| Material | $E_g$ (eV) |
|---|---|
| Tl₂Pt₃ | 0 |
| TlBr | 2.68 |
| TlBiP₂Se₆ | 1.23 |
| Tl₂S | 1.2 |
| TlInSe₂ | 1.21 |
| Nb₃Tl | 0 |
| TlSbP₂S₆ | 2.34 |
| Tl₃Bi₃(PS₄)₄ | 1.88 |
| Cs₂AgTlCl₆ | 1.96 |
| TlSbSe₂ | 0.82 |